Experimental results

- CoGeO3 (C2/c): Approximate low-temperature magnetisation along c, per Co atom, of monoclinic CoGeO3 once a field above about 8 T along c has turned the antiferromagnet into the fully field-polarised (parallel) state: value (lab-measured) 3 muB per Co